Gap
- La₃GaS₅O: 2.3 eV
- Ag0.5Ga0.5Ge0.5Se2: 1.86 eV